Laboratory data

Experiments find that NH3SO3 (Pbca, powder, at 589 nm, least principal value) has a refractive index of 1.551.
Experiment gives (NH4)2PdCl4 (P4/mmm, at 589 nm, in the basal plane) a refractive index of 1.712.
Experiment gives Na3TiF6 (P21/c, powder, at 589 nm, greatest principal value) a refractive index of 1.387.
Experiments find that CaO2H2 (P-3m1, at 589 nm, along c) has a refractive index of 1.545.
Experiment gives MgSiO3 (P21/c, at 589 nm, middle principal value) a refractive index of 1.654.
Experiment gives LiTaO3 (R3c, along c) a refractive index of 2.182.
Experiment gives NaH3SO5 (Cc, at 589 nm, greatest principal value) a refractive index of 1.48.
Experiments find that AlSi2HO6 (P-1, at 589 nm, greatest principal value) has a refractive index of 1.596.
Experiment gives LiYF4 (I41/a, at 1020 nm, in the basal plane) a refractive index of 1.4483.
Experiments find that CdSe0.75S0.25 (P63mc) has a refractive index of 2.38.
Experiment gives Al2SiO4.09F1.91H0.09 (Pnma, at 589 nm, greatest principal value) a refractive index of 1.6209.
Experiments find that Si (Fd-3m, at 10000 nm, diamond cubic, 300 K) has a refractive index of 3.419.
Experiments find that Pb0.621Cd0.3Sr0.079F2 (Fm-3m, at 632.8 nm, 293 K) has a refractive index of 1.7084.
Experiment gives SiO2 (Cc, at 589 nm, greatest principal value) a refractive index of 1.474.
Experiments find that CaMg(SiO3)2 (C2/c, powder) has a refractive index of 1.66.
Experiment gives Sb2Se3 (Pnma, film, at 1550 nm, middle principal value) a refractive index of 4.41.